UPt₂Ge₂ has a gap of 0 eV. It is a metal.

For UGa₃, the gap is zero.

For UPt₂Si₂, the gap is zero.

UPb₃ has no gap: it is a metal.